HfS0.8Se1.2 is characterized by a band gap of about 1.54 eV. The accepted value for the band gap of CuPbAsS3 is approximately 1.33 eV.